The valence and conduction bands of TlBiP2Se6 are separated by 1.23 eV. Cd0.95Be0.05Te is characterized by a band gap of around 1.64 eV.